Another example is Bi3TiNbO9, with a bandgap of approximately 3.1 eV. Tb4O4Se3 has a 1.38 eV bandgap. The bandgap of La3Ga5.5Nb0.5O14 is about 3.95 eV. ZnS0.7O0.3's bandgap is about 3.1 eV. With a bandgap of around 3.28 eV, ErCrO3 is a wide-gap material. Fe(IO3)3 and Ba2InO3F have bandgaps of 2.1 and 4.28 eV, respectively. CsIO3 possesses a bandgap of 4.2 eV. Take the bandgap of Ag2CO3 to be 2.5 eV. Mg2YVO6 has a bandgap of approximately 2.9 eV.